The gap is 1.63 eV for Cs2Hg6S7, 1.5 eV for Cs2TeI6, 3.88 eV for CsPb2Cl0.93Br4.07, 2.67 eV for Cs3Bi2Br6.75Cl2.25, 3.38 eV for Cs2CdGe3S8, 2.42 eV for CsAgCdS2, 2.17 eV for Cs5P5Se12, 3.35 eV for Cs2KBiCl6, 4.15 eV for CsPbCO3F and 3.84 eV for CsDyZnS3.